Measured properties

Q: What unit cell has been measured for LiNbO3 (R3c, powder)?
A: a = 5.15 Å, c = 13.83 Å.

Task: give the experimental result for Mn2.703Fe0.297O4 (I41/amd, 10 K).
Answer: unit cell a = 5.78 Å, c = 9.27 Å

Task: give the experimental result for Ca4Si2O7F2 (P21/c, 300 K).
Answer: unit cell 13.6 Å³ per atom

Q: What unit cell has been measured for Ca2PbO4 (Pbam)?
A: a = 5.83 Å, b = 9.77 Å, c = 3.38 Å, 13.7 Å³ per atom.

Task: give the experimental result for Li0.4WO3 (Im-3, powder, cubic perovskite-type bronze (PTB_CI), 10 K).
Answer: unit cell a = 7.45 Å

Task: give the experimental result for GeTe (R3m, powder).
Answer: unit cell a = 4.16 Å

Q: What unit cell has been measured for HgAl2S4 (I-4)?
A: a = 5.49 Å, c = 10.26 Å.

Q: What unit cell has been measured for Ba1.5Sr0.5ZnWO6 (Fm-3m)?
A: a = 8.08 Å.

Task: give the experimental result for Bi2NiMnO6 (C2, powder, monoclinic rock-salt ordered double perovskite, 300 K).
Answer: unit cell a = 9.46 Å, b = 5.42 Å, c = 9.54 Å

Q: What unit cell has been measured for CdNi3N (Pm-3m, powder)?
A: a = 3.85 Å.

Q: What unit cell has been measured for CsSO2F (R3m, powder)?
A: a = 6.59 Å, c = 8.01 Å.

Task: give the experimental result for NiTe2 (P-3m1).
Answer: unit cell a = 3.86 Å, c = 5.27 Å

Task: give the experimental result for CH (C2/c, 90 K).
Answer: unit cell 9.1 Å³ per atom

Q: What unit cell has been measured for C6H2F3 (C2/c, 110 K)?
A: 10.7 Å³ per atom.

Q: What unit cell has been measured for P10Au7I (P-62m)?
A: a = 6.17 Å, c = 11.11 Å, 20.4 Å³ per atom.

Q: What unit cell has been measured for SrMn3P4O14 (P21/c, 293 K)?
A: 12.2 Å³ per atom.

Task: give the experimental result for Ce3SiPd5 (Imma).
Answer: unit cell a = 7.38 Å, b = 13.03 Å, c = 7.58 Å, 20.2 Å³ per atom

Task: give the experimental result for C12H16IN (P212121, 100 K).
Answer: unit cell a = 6.94 Å, b = 11.43 Å, c = 15.74 Å, 10.4 Å³ per atom

Task: give the experimental result for Pt3Pb (Pm-3m).
Answer: unit cell a = 4.06 Å, 16.7 Å³ per atom

Task: give the experimental result for CeCO3F (P-62c).
Answer: unit cell a = 7.16 Å, c = 9.79 Å, 12.1 Å³ per atom

Task: give the experimental result for Ti0.96V0.21Cr1.83 (Fd-3m).
Answer: unit cell a = 6.95 Å

Task: give the experimental result for PH8C2N5O3 (P21/c, 120 K).
Answer: unit cell 9.5 Å³ per atom

Task: give the experimental result for LiMgSb (F-43m, powder, cubic MgAgAs type (C1b, half-Heusler)).
Answer: unit cell a = 6.63 Å

Q: What unit cell has been measured for NaTaGeO5 (C2/c)?
A: 12.7 Å³ per atom.